PtSn4 is a metal, with no band gap. Take the band gap of platinum diarsenide to be around 0.5 eV.